The bandgap is 2.35 eV in (K₃I)SmB₁₂(GaS₄)₃, against 1.8 eV in K₂Ag₂SnSe₄. Going from K₂Hg₆S₇ to K0.5Bi0.5TiO3, the bandgap rises from 1.51 eV to 3.01 eV. The bandgap is 3.5 eV in potassium calcium niobate, against 1.26 eV in KBi₃S₅.